It takes 1.26 eV to lift an electron across the bandgap of Tl2SnHgSe4.

The valence and conduction bands of Cu3AsSe4 (I-42m) are separated by approximately 0.88 eV.

Take the bandgap of LaS0.513Se0.487F to be 2.35 eV.

The bandgap in Fe2SiSe4 amounts to approximately 0.66 eV.

With a bandgap of around 0.4 eV, PdSe2 is a narrow-gap material.

Cu2CdGeS1.6Se2.4 is a semiconductor. Its bandgap is 1.61 eV.